CuAlBr4 has a band gap of about 4.39 eV.

Cu2PbSiS4 is a semiconductor whose band gap is 1.69 eV.

Cu2PbO2 possesses a band gap of 1.7 eV.

EuCu2SiS4's band gap is approximately 2.36 eV.